Going from CZGeSe to CaMgZnN2, the band gap rises from 1.63 eV to 2.45 eV. Going from Na2Zn2S3 to Ba2La2Zn(WO6)2, the band gap rises from 3.6 eV to 3.75 eV. With a band gap of 2.7 eV, Sr2ZnMoO6 is a semiconductor. Zn3Ta2O8 possesses a band gap of around 4.5 eV.